Experimental results

formula, source, value [1e-8 Ohm m]
"Na (Im-3m, 273 K): Electrical resistivity of bcc sodium at 273 K under a hydrostatic pressure of 0.490 GPa; pressure lowers it from about 4.3e-8 Ohm m at zero pressure", lab-measured, 3.225
"K (Im-3m, polycrystal, 273 K): Resistivity of solid K at 273 K under a hydrostatic pressure of 0.098 GPa (uniform compression, not biaxial strain), down from 6.453e-8 Ohm m at zero pressure", lab-measured, 5.392
"Rb (Im-3m, 303 K): Resistivity of solid bcc Rb at 303 K under 0.196 GPa of hydrostatic pressure (uniform compression, not biaxial strain); compression lowers it from 13.28e-8 Ohm m at zero pressure", lab-measured, 9.1
"Zr (P63/mmc, polycrystal, 1137 K): Electrical resistivity of hcp (alpha) Zr at 1137 K, just before it transforms to bcc and the resistivity drops (not corrected for thermal expansion)", lab-measured, 132.6
"Na (Im-3m, 20 K): Ideal (phonon) resistivity of hcp Na at 20 K, lower than the 0.0165e-8 Ohm m of bcc Na at the same temperature; pure-phase values extracted from resistance measured on partly transformed bcc/hcp samples", lab-measured, 0.0103
"Rb (Im-3m, 303 K): Minimum of the electrical resistivity of solid bcc Rb against pressure at 303 K in a run to 2.94 GPa, reached at 1.47 GPa, down from 13.28e-8 Ohm m at zero pressure", lab-measured, 4.17
"K (Im-3m, polycrystal, 273 K): Resistivity of solid K at 273 K under a hydrostatic pressure of 1.176 GPa (uniform compression, not biaxial strain), down from 6.453e-8 Ohm m at zero pressure", lab-measured, 1.633
"K (Im-3m, polycrystal, 273 K): Resistivity of solid K at 273 K under a hydrostatic pressure of 0.490 GPa (uniform compression, not biaxial strain), down from 6.453e-8 Ohm m at zero pressure", lab-measured, 3.133
"Na (Im-3m, 40 K): Ideal (phonon) resistivity of hcp Na at 40 K, lower than the 0.1762e-8 Ohm m of bcc Na at the same temperature; pure-phase values extracted from resistance measured on partly transformed bcc/hcp samples", lab-measured, 0.152